Band gap
- K2EuGeSe5: 1.84 eV
- EuCuAs: 0 eV
- EuIr2Si2: 0 eV
- EuNi2P2: 0 eV
- Be13Eu: 0 eV
- Ba0.999Eu0.001ClI: 6.26 eV